Table 2. Band gap of some solids
Material	$E_g$ (eV)
LaS3Y	2.0
Ir2Y	0
diyttrium trisulfide (Y2S3)	2.58
Tl3Y	0
Y3Pd	0
yttrium monoselenide (YSe)	0